How wide is the band gap in KGd(WO4)2? It's about 4.3 eV. CsZn0.25W1.75O6 has a 3.5 eV band gap. For CsAl0.33W1.67O6, Eg = 3.5 eV. The band gap in Ba2WO5 amounts to about 3.9 eV.